Reported measurements

C16H15O4S (P-1, 100 K) was studied experimentally, and its unit cell equals 9.78 Å³ per atom. ReH4NO4 (I41/a, 140 K) was studied experimentally, and its unit cell equals a = 5.996 Å, c = 12.478 Å, 11.21 Å³ per atom. Cu10Sn3 (P63) was studied experimentally, and its unit cell equals a = 7.33 Å, c = 7.864 Å, 14.07 Å³ per atom. Dy2Mn3Cu9P7 (P-6, 173 K) was studied experimentally, and its unit cell equals a = 9.597 Å, c = 3.776 Å, 14.34 Å³ per atom. As measured, K2In3AgSe6 (C2/c, 293 K) is found to have a unit cell of 29.69 Å³ per atom. As measured, HfAg2S3 (Cmce) is found to have a unit cell of a = 11.458 Å, b = 6.628 Å, c = 12.774 Å, 20.21 Å³ per atom. As measured, PuIr2 (Fd-3m) is found to have a unit cell of a = 7.518 Å, 17.70 Å³ per atom. KTaTeO6 (Fd-3m) was studied experimentally, and its unit cell equals a = 10.242 Å. As measured, FeWO4 (P2/c) is found to have a unit cell of 11.31 Å³ per atom. As measured, H14C4Br2N2O (C2/c, 295 K) is found to have a unit cell of 9.75 Å³ per atom. As measured, GdCrO3 (Pnma, polycrystal, 295 K) is found to have a unit cell of a = 5.508 Å, b = 7.615 Å, c = 5.325 Å. C8H24Br3N4O4Pd (C2, 123 K) was studied experimentally, and its unit cell equals 9.43 Å³ per atom. As measured, LaAl0.15Ge0.85 (Pnma) is found to have a unit cell of a = 8.454 Å, b = 4.141 Å, c = 6.141 Å. As measured, BaSi2O5 (Pnma) is found to have a unit cell of a = 13.512 Å, b = 7.69 Å, c = 4.634 Å, 15.05 Å³ per atom. NbNiGa (P63/mmc) was studied experimentally, and its unit cell equals c = 7.938 Å. As measured, KCaP3O9 (P-6c2, 293 K) is found to have a unit cell of a = 6.809 Å, c = 10.376 Å, 14.88 Å³ per atom. Mn3Cu0.5Ag0.5N0.91 (Pm-3m, 295 K) was studied experimentally, and its unit cell equals a = 3.959 Å. Cs2AgAuCl6 (Fm-3m) was studied experimentally, and its unit cell equals a = 10.45 Å, 28.53 Å³ per atom. As measured, BH9C6NOF3 (P21/c, 98 K) is found to have a unit cell of 9.22 Å³ per atom. As measured, C4H3F2O3 (P21/c, 95 K) is found to have a unit cell of 10.18 Å³ per atom. As measured, CeAgAs2 (Pbcm, orthorhombic HfCuSi2 derivative, Pbcm setting, 300 K) is found to have a unit cell of a = 5.78 Å, b = 21.042 Å, c = 5.768 Å. As measured, CdC6O4N8H6 (C2/c, 293 K) is found to have a unit cell of 10.92 Å³ per atom. KC3O3 (Fddd, 100 K) was studied experimentally, and its unit cell equals a = 8.426 Å, b = 12.011 Å, c = 15.671 Å, 14.16 Å³ per atom. As measured, BH6C6IO2 (P-1, 193 K) is found to have a unit cell of 12.37 Å³ per atom.